Cs2In2Cl6
Gap: 3.0 eV

HgIn2Te4
Gap: 0.86 eV